CsCa2Nb3O10 has a 3.65 eV band gap. With a band gap of about 2.4 eV, CaTaO2N is a semiconductor. Ca(ZnSb)2 has a band gap of 0.26 eV. The band gap of Ca3WO6 is about 3.6 eV. CaZn2N2 is a semiconductor. Its band gap is 1.9 eV. Ca5Bi2(NH)2's band gap is approximately 0.94 eV.